Ga0.997B0.003Se exhibits a band gap of about 1.96 eV. BGSe possesses a band gap of 2.64 eV. Cd5Te4Se is characterized by a band gap of 1.43 eV. Consider HfS0.4Se1.6, which has a band gap of 1.35 eV. Consider Tl2Ge2Se5, which has a band gap of about 2.0 eV. HfS0.8Se1.2 is a semiconductor with a band gap of about 1.54 eV.